Take the bandgap of Cu2S (chalcocite) to be 1.2 eV. Cu0.88Ga0.815Ge0.17S2 is characterized by a bandgap of 2.15 eV. CuTe2I is a semiconductor. Its bandgap is about 1.2 eV. With a bandgap of about 1.33 eV, CuPbAsS3 is a semiconductor.